Band-gap energy
- TiRh: 0 eV
- TiOBr: 1.65 eV
- Ti₂GeC: 0 eV
- Ti0.625Mo0.375: 0 eV
- BaTiO₃: 3.22 eV
- Sr0.97La0.03TiO3: 3.12 eV
- TiSi: 0 eV
- TiSi₂: 0 eV
- TiSiRu₂: 0.24 eV
- CaTiO₃: 3.5 eV